The bandgap of ZrIr₂ is 0 eV, as it is metallic.

Another example is TiIrSb, with a bandgap of about 2.4 eV.